Laboratory data

compound, source, value [GPa]
"BaSnO3 (Pm-3m, powder, 295 K): Pressure up to which BaSnO3 was seen to stay cubic at room temperature (the highest pressure reached, with no peak splitting resolved; a lower bound on any transition pressure, not a transition)", measured, 48.9